Ag2SnTe3
Band gap: 0.08 eV

AgCNO
Band gap: 4.0 eV